Nb4NiSi is a metal, with no band gap. What is the band gap of NdNiO3? It is 0.2 eV.